The band gap is 4.9 eV in LiH3(SeO3)2, against 2.58 eV in C16H22Br6F2N2Sn.

The valence and conduction bands of MoH2Te2O8 are separated by 3.39 eV.

The valence and conduction bands of BiB2O4(OH) are separated by 4.28 eV.

The band gap of Fe2Ge2Yb is 0 eV, as it is metallic.

K3GeS3(OH)(H2O) possesses a band gap of approximately 3.7 eV.